For BaBiBS4, E_g = 2.34 eV. BiOBr0.875I0.125's forbidden gap is about 2.0 eV. GdV2BiO8 is a semiconductor whose forbidden gap is 2.6 eV. The accepted value for the forbidden gap of bismuth manganite is approximately 0.9 eV. The forbidden gap of BaPb0.75Bi0.25O3 is 0 eV, as it is metallic. The forbidden gap of bismuth chloride oxide is about 3.22 eV.